{"formula": "Mo0.947Ti0.046C0.006 (Im-3m, 295 K)", "source": "measured", "Young's modulus [GPa]": 312.1}
{"formula": "Ni3Sn4 (C2/m, polycrystal)", "source": "measured", "Young's modulus [GPa]": 118.4}
{"formula": "LaNi4.75Al0.25 (P6/mmm, 0 K)", "source": "measured", "Young's modulus [GPa]": 157.7}
{"formula": "Ti0.27V0.73C (Fm-3m)", "source": "measured", "Young's modulus [GPa]": 413}